Table 1. Band-gap energy of some solids
Material	E_g (eV)
Ba3S(GeOS3)	3.63
In2FeS4	1.38
Pb9Sb8S21	1.5
Tl2S5	1.5
Y2S3	2.58
Cu2BaSnSe3S	1.55